NaSbSe2 (Eg = 1.3 eV) is a semiconductor. For Cu2Sb, the bandgap is zero. The accepted value for the bandgap of Ba2As1.25Sb0.75S5 is around 1.82 eV. The bandgap of Ba3SnSb2Se8 is 0.97 eV. Eg(Mg3Sb1.2Bi0.8) = 0.24 eV. It takes 5.0 eV to lift an electron across the bandgap of Sr(SbO3)2.